| Crystal | Energy gap (eV) |
|---|---|
| Eu2SiO4 | 2.5 |
| Eu(ZnAs)2 | 1.12 |